## GdInCu2 (Fm-3m, by neutron diffraction)
Lab-measured results
magnetic order: antiferromagnetic

## Er(FeGe)2 (I4/mmm, of the Er moments, down to 1.8 K, by magnetisation and heat capacity, on a single crystal, for Er)
Lab-measured results
magnetic order: antiferromagnetic

## CsCeSe2 (R-3m, delafossite-type, rhombohedral, 0.07 K)
Lab-measured results
magnetic order: antiferromagnetic

## Fe3GaTe2 (P63/mmc, hexagonal van der Waals layered, Fe3GeTe2 type)
Lab-measured results
magnetic order: ferromagnetic

## U3O8 (Amm2, at low temperature)
Lab-measured results
magnetic order: antiferromagnetic

## Tm3Cu4Sn4 (C2/m, with an incommensurate modulation on one of two Tm sites, at 1.5 K)
Lab-measured results
magnetic order: antiferromagnetic

## ErMnO3 (P63cm, hexagonal)
Lab-measured results
magnetic order: ferrimagnetic

## TbIrGe2 (Immm, by neutron diffraction and magnetometry, at low temperature)
Lab-measured results
magnetic order: antiferromagnetic

## B2CCo2Tm (I4/mmm, of the Tm moments, at 0.45 K, by neutron diffraction, on a polycrystal, for Tm)
Lab-measured results
magnetic order: ferromagnetic

## Ca2CuO3 (Immm, by muon spin relaxation, on a single crystal, at low temperature)
Lab-measured results
magnetic order: antiferromagnetic

## EuRu4Sb12 (Im-3, of the Eu moments, by magnetisation measurements, on a single crystal, at low temperature, for Eu)
Lab-measured results
magnetic order: ferromagnetic

## PrSi2 (I41/amd, down to 5 K, by SQUID magnetometry, on a polycrystal)
Lab-measured results
magnetic order: ferromagnetic

## Fe7S8 (C2/c)
Lab-measured results
magnetic order: ferrimagnetic

## TbB4 (P4/mbm, non-collinear and nearly planar, at low temperature)
Lab-measured results
magnetic order: antiferromagnetic

## La2FeCoO6 (Pnma, powder, orthorhombic perovskite, Fe/Co disordered, 4 K)
Lab-measured results
magnetic order: antiferromagnetic

## KAgF3 (Pnma, powder, orthorhombic distorted perovskite, 2 K)
Lab-measured results
magnetic order: antiferromagnetic

## Ho3ScO6 (R-3, with spins at 120° on the equilateral triangles, at 1.6 K, by neutron diffraction, on a powder)
Lab-measured results
magnetic order: antiferromagnetic

## Cr2ErSi2 (I4/mmm, of the Cr moments, by neutron diffraction, for Cr)
Lab-measured results
magnetic order: antiferromagnetic

## Ca3Ru2O7 (Cmc21, orthorhombic bilayer ruthenate)
Lab-measured results
magnetic order: antiferromagnetic

## EuCr2As2 (I4/mmm, of the Cr moments, in a G-type pattern, for Cr)
Lab-measured results
magnetic order: antiferromagnetic

## Ce3TiSb5 (P63/mcm, of the Ce moments, at 2 K, by magnetisation and specific heat, on a single crystal, for Ce)
Lab-measured results
magnetic order: antiferromagnetic

## KCo2As2 (I4/mmm, down to 1.8 K, by magnetic susceptibility and heat capacity, on a single crystal)
Lab-measured results
magnetic order: none

## ScFeO3 (R3c, in a slightly canted G-type pattern, at 5 K)
Lab-measured results
magnetic order: antiferromagnetic

## TmSb (Fm-3m, at 4.2 K, by magnetic susceptibility)
Lab-measured results
magnetic order: none